The band gap is 5.64 eV for Ba₃Lu₄O₉ and 3.08 eV for AgLu(MoO₄)₂.